Table 3. Bandgap of some solids
Material	E_g (eV)
Cd2NF	2.48
indium trifluoride	8.2